For CoGeTe, E_g = 0.6 eV. Tl₂GeTe₅ possesses a forbidden gap of 0.17 eV. Another example is cadmium tellurite (CdTeO₃), with a forbidden gap of 3.9 eV. Samarium(III) telluride (Sm₂Te₃)'s forbidden gap is 0.7 eV. Another example is Te₂V₂O₉, with a forbidden gap of about 2.0 eV. Pr₂TeO₂ possesses a forbidden gap of approximately 2.6 eV. The valence and conduction bands of RbCuTeS₃ are separated by about 1.95 eV. Ba₂TeO exhibits a forbidden gap of approximately 2.93 eV. CuTe₂Br is a semiconductor with a forbidden gap of about 1.2 eV. Dicopper telluride (Cu₂Te) is characterized by a forbidden gap of 1.04 eV.